Si0.068Ge0.916Sn0.016 has a forbidden gap of approximately 0.71 eV.

V2GeC is a metal (E_g = 0 eV).